Measured properties

Experiment gives Zn0.95Sb0.05O (P63mc, film) a unit cell of a = 3.25 Å, c = 5.22 Å.
Experiment gives CuC3N4H5S (P21/c, 293 K) a unit cell of 10.75 Å³ per atom.